| Crystal | Band gap (eV) |
|---|---|
| nickel monoxide (NiO) | 3.85 |
| nickel thiogallate | 1.5 |